Some typical values of the band-gap energy are 1.65 eV for CuBiS2, 0 eV for CoBi3, 0 eV for Dy2O2Bi, 2.34 eV for GdBi2ClO4, 1.82 eV for Bi4O7, 1.8 eV for ZnBi2O6, 1.8 eV for GdFe2BiO6, 2.52 eV for Cs3Bi1.6Sb0.4Br9, 0 eV for La4Bi3 and 2.07 eV for Cs3Bi2I6Cl3.